$E_g$(LiLaMgWO₆) = 3.7 eV.

ZrTiO₄ is a wide-gap material. Its band gap is 3.65 eV.

Bi₂Ti₄O₁₁ is a wide-gap material with a band gap of 3.24 eV.

$E_g$(Be0.6Zn0.4O) = 5.01 eV.

Ca₂PbO₄ is a semiconductor with a band gap of 2.94 eV.

For ErCrO₃, the band gap is 3.28 eV.